{"formula": "Mg4Zn7 (C2/m, polycrystal)", "source": "measured", "nanoindentation hardness [GPa]": 5}
{"formula": "Ni (Fm-3m)", "source": "measured", "nanoindentation hardness [GPa]": 1.18}
{"formula": "Hf2.055Ni2Sn0.945 (P42/mnm, 94.4% dense, load 0.01 N)", "source": "measured", "nanoindentation hardness [GPa]": 11}